Table 3. Gap of some solids
Material	Eg (eV)
Cu2.07Zn1.06Ge0.86Si0.10Se4	1.36
NaK₃Sn₃Se₈	2.2
ZrSe₂	1.2
TlGaSe₂	1.93